Table 8. Band gap of some solids
Material	$E_g$ (eV)
NbNi2Ga	0
GaAs0.5Sb0.5	0.81
CeGa2	0
Al0.2Ga0.8Sb	0.94
AgGaGeS4	2.8
Ba2GaSe4	1.63
Ga0.997B0.003Se	1.96
ZnGa6Pb5S15	2.32
Li0.95Zn0.05Ge1.95Ga0.05N3	3.81
LaCuGa3	0